The band gap of PtBiSe is 0 eV, as it is metallic. Bi2Te3 is a narrow-gap material. Its band gap is approximately 0.15 eV. RbBiS2 ($E_g$ = 1.36 eV) is a semiconductor. ZnBi2O6's band gap is around 1.8 eV.